Forbidden gap
- CeCo9Si4: 0 eV
- CeAlPd: 0 eV